CaTa2O6 is a wide-gap material. Its band gap is approximately 4.0 eV. Ca3Al2Ge3O12 is an insulator with a band gap of 6.0 eV. Ca5Mg4(VO4)6 is a semiconductor. Its band gap is around 2.59 eV. With a band gap of 2.0 eV, Sr2Cu(ClO)2 is a semiconductor. E_g(KSrCO3F) = 6.36 eV. SrGeOSe2 exhibits a band gap of 3.16 eV. NaBi3O4Cl2 is known to have a band gap of 3.04 eV. For Y2GdSbO7, the band gap is 2.44 eV. Li2WO4's band gap is about 4.1 eV. It takes approximately 1.31 eV to lift an electron across the band gap of MnV2O6.